LaFS0.51Se0.49 is a semiconductor with an energy gap of 2.35 eV. Nb3O7F is a wide-gap material with an energy gap of approximately 3.39 eV. $E_g$(SnB2O3F2) = 5.1 eV. With an energy gap of 4.5 eV, CsIO2F2 is a wide-gap material. For thorium nitride fluoride, $E_g$ = 3.0 eV. Cs2AgF4 ($E_g$ = 2.2 eV) is a semiconductor. The energy gap in Sr2SnSe3F2 amounts to 2.24 eV. $E_g$(SrFBiS2) = 1.07 eV. Tantalum dioxyfluoride ($E_g$ = 4.1 eV) is a wide-gap material. How wide is the energy gap in antimony(III) fluoride (SbF3)? It's 4.3 eV.